The gap is 5.3 eV for Ba5(BO3)3F, 2.2 eV for AgF2, 4.08 eV for SnI2(O3F)2, 4.08 eV for BaSrInO3F, 2.23 eV for LaFS0.11Se0.89, 7.0 eV for ZnF2, 5.11 eV for KCdCO3F, 2.28 eV for LaS0.254Se0.746F, 2.11 eV for EuAgSeF and 0 eV for Ag2F.